Values from experiment

composition	value (experimental) [K]
NiP2 (Pa-3, powder): Temperature above which pyrite-type NiP2 transforms irreversibly into the monoclinic C2/c polymorph on heating at ambient pressure (onset of a one-way change to the more stable monoclinic form, not an equilibrium transition temperature)	876
CsCdF3 (Pm-3m): Approximate temperature below which dilute Cu2+ on the Cd site of CsCdF3 shows a static Jahn-Teller distortion (tetragonally elongated CuF6 octahedron) in X-band EPR; above it the spectrum is motionally averaged and isotropic. A local freezing on the EPR time scale, not a phase transition of the host	30
Pr(MnSi)2 (I4/mmm): Approximate re-entrant ferromagnetic ordering temperature (ferromagnetism reappears on cooling) of PrMn2Ge0.8Si1.2, which is PrMn2Si2 with 40% of the Si replaced by Ge (x = 0.4)	54
FeB (Pnma, powder): Ferromagnetic Curie temperature of CrB-type (Cmcm) alpha-FeB; the Curie temperature and magnetization are close to those of Pnma beta-FeB, so the change of structure barely shifts them	580
Co23B6 (Fm-3m, powder): Ferrimagnetic ordering (Curie) temperature of Co23B6 with about 3 of its 23 Co atoms replaced by Mn (nominal Mn3Co20B6)	550
CaCu2O3 (Pmmn, powder): Antiferromagnetic Neel temperature at x = 1 of the series Ca1-xCoxCu2O3 (all Ca replaced by Co, same Pmmn structure); it rises systematically with Co content from 27 K in undoped CaCu2O3	215
AlCo (Pm-3m, polycrystal): Ferromagnetic Curie temperature of CoAl with 50% of its Al replaced by Fe (Co2FeAl in the B2 structure, Fe and Al disordered on one sublattice)	1218
FeTe (P4/nmm, film, 2 layers): Highest temperature at which bicollinear (diagonal double-stripe) antiferromagnetic order was seen in two-layer FeTe on Bi2Te3, a lower bound on its Néel temperature; bulk crystals order at up to 72 K	79.3